Measured properties

BaNi2P2 (I4/mmm) by measurement -> superconducting temperature 3 K
BaNi2P2 (I4/mmm, by dc magnetisation, on a polycrystal) by measurement -> superconducting temperature 2.5 K
CaPd2P2 (I4/mmm, by heat capacity, on a single crystal) by measurement -> superconducting temperature 1 K
Ti3Sb (Pm-3n) by measurement -> superconducting temperature 5.8 K
FeB4 (Pnnm, by magnetic susceptibility, on small phase-pure samples) by measurement -> superconducting temperature 2.9 K
TiRuP (P-62m, the onset of the transition, by ac magnetic susceptibility, on an arc-melted polycrystal) by measurement -> superconducting temperature 1.33 K
CuCo2S4 (Fd-3m, by resistivity, susceptibility and heat capacity, on a polycrystal) by measurement -> superconducting temperature 4.2 K
Zr3Ir (I-42m, from the heat capacity, on a polycrystal) by measurement -> superconducting temperature 2.31 K
La(AsPd)2 (I4/mmm, by magnetisation and resistivity) by measurement -> superconducting temperature 1 K